Measured properties

Measurements on K3Nb3B2O12 (P-62m) yield a unit cell of a = 8.779 Å, c = 3.983 Å, 13.29 Å³ per atom. Measurements on CsGdP4O12 (P21/c, 292 K) yield a unit cell of 13.74 Å³ per atom. By experiment, one obtains for NiH4C6N2Cl2 (Pnma, 298 K) a unit cell of a = 15.903 Å, b = 3.533 Å, c = 14.081 Å, 13.18 Å³ per atom. By experiment, one obtains for AlBr3 (P21/c) a unit cell of 33.86 Å³ per atom. Measurements on C11H16N3O8P (P1, 293 K) yield a unit cell of 10.06 Å³ per atom. By experiment, one obtains for BaAg2S2 (P-3m1) a unit cell of a = 4.386 Å, c = 7.194 Å, 23.97 Å³ per atom. Measurements on Rb2PdCl4 (P4/mmm) yield a unit cell of a = 7.228 Å, c = 4.34 Å. Measurements on Rb3Li4B7O14 (P3121, 296 K) yield a unit cell of a = 6.877 Å, c = 25.923 Å, 12.64 Å³ per atom.